CdMo6S8 is a metallic conductor, and has no forbidden gap. ErMo6Se8 is metallic, so its forbidden gap is 0 eV.